ScV0.4P0.6O4 and Sr₂ScO₃F have gaps of 3.61 and 5.38 eV, respectively.